Reported measurements

| formula | value [K], experimental |
|---|---|
| MnSi (P213): Helimagnetic ordering temperature under a hydrostatic pressure of 1.39 GPa (about 30 K at ambient pressure) | 5.32 |